Researchers measured SrTe (Fm-3m, powder) and found that its bulk modulus is 40 GPa.

When LaCoO3 (R-3c, powder, 120 K) is measured, the bulk modulus is 134 GPa.

When Ni3P (I-4, 295 K) is measured, the bulk modulus is 195 GPa.

When Hf (P63/mmc) is measured, the bulk modulus is 109 GPa.

Researchers measured Ba0.95Eu0.05TiO3 (P4mm, doped, tetragonal perovskite, 300 K) and found that its bulk modulus is 116 GPa.

Researchers measured ZrC0.94 (Fm-3m) and found that its bulk modulus is 223.1 GPa.

Researchers measured Yb(MnSb)2 (P-3m1) and found that its bulk modulus is 42.17 GPa.

Researchers measured C22H14 (P-1, powder) and found that its bulk modulus is 9.6 GPa.

When HgGa2S4 (I-4, powder) is measured, the bulk modulus is 48.4 GPa.

When Os2B3 (P63/mmc, 295 K) is measured, the bulk modulus is 402 GPa.

When MnF2 (P42/mnm) is measured, the bulk modulus is 88 GPa.

When Nb2AsC (P63/mmc, 295 K) is measured, the bulk modulus is 224 GPa.

When PtAs2 (Pa-3) is measured, the bulk modulus is 220 GPa.

When Ga2S3 (Cc, powder) is measured, the bulk modulus is 47 GPa.

When Sr(N3)2 (Fddd) is measured, the bulk modulus is 49.1 GPa.

Researchers measured TbN (Fm-3m, powder) and found that its bulk modulus is 176 GPa.

Researchers measured YAsO4 (I41/amd, powder, zircon, 300 K) and found that its bulk modulus is 142 GPa.

Researchers measured MnAs (P63/mmc) and found that its bulk modulus is 28.8 GPa.

When SrRuO3 (Pnma, powder, orthorhombic perovskite, 300 K) is measured, the bulk modulus is 192 GPa.

When TiN (Fm-3m, powder) is measured, the bulk modulus is 282 GPa.

Researchers measured Bi2Te3 (R-3m, powder) and found that its bulk modulus is 28.1 GPa.

When UAs2 (P4/nmm, powder, tetragonal anti-Cu2Sb type) is measured, the bulk modulus is 101 GPa.

Researchers measured ThS (Fm-3m) and found that its bulk modulus is 145 GPa.

When LaNi4Al (P6/mmm) is measured, the bulk modulus is 126.6 GPa.

When InPO4 (Cmcm, powder) is measured, the bulk modulus is 97 GPa.

When La4Ni3O8 (I4/mmm, powder) is measured, the bulk modulus is 134 GPa.

Researchers measured As (R-3m) and found that its bulk modulus is 41.2 GPa.

Researchers measured Ca2SnO4 (Pbam, powder, orthorhombic Pb2PtO4-type, 300 K) and found that its bulk modulus is 125 GPa.

When CrSb2 (I4/mcm, powder) is measured, the bulk modulus is 77 GPa.

Researchers measured TiN (Fm-3m) and found that its bulk modulus is 318 GPa.

When Mg14Si5O24 (Pbam, anhydrous phase B) is measured, the bulk modulus is 151.5 GPa.

When FeH (P63/mmc) is measured, the bulk modulus is 131.1 GPa.